RhSeCl has a forbidden gap of about 1.4 eV. Cu2GeSe3 is known to have a forbidden gap of 0.78 eV. RhSe2 is a semiconductor with a forbidden gap of around 0.6 eV. The valence and conduction bands of Ag2BaGeSe4 are separated by about 1.57 eV. The conduction band of NaInS0.5Se1.5 lies around 2.48 eV above its valence band. Sr2GaO3CuSe is a semiconductor with a forbidden gap of approximately 1.86 eV.